In the laboratory, Co2ZrSn (Fm-3m) shows a unit cell of a = 6.254 Å.
In the laboratory, H2CNO (P21/c, 100 K) shows a unit cell of 8.97 Å³ per atom.
In the laboratory, NaZn13 (Fm-3c) shows a unit cell of a = 12.27 Å, 16.49 Å³ per atom.
In the laboratory, AsH7C4S2O2 (Fdd2, 122 K) shows a unit cell of a = 12.634 Å, b = 33.36 Å, c = 6.547 Å, 10.78 Å³ per atom.